| Crystal | Eg (eV) |
|---|---|
| Rb7Sb3Cl16 | 3.27 |
| RbPAuSe3 | 1.95 |
| Rb3Na(MoO4)2 | 4.84 |
| Rb4Pb(PSe4)2 | 2.22 |